Bandgap
- Ag2MoO4: 3.38 eV
- TmMo6S8: 0 eV